Band-gap energy
- Mn0.5Cd0.5S: 2.24 eV
- MnCdTe₂: 2.1 eV
- Cu₂CdSnS₄: 1.38 eV
- Cd₃P₂: 0.55 eV
- Cs₄Cd(BiCl₆)₂: 3.2 eV
- CsCdDySe₃: 2.57 eV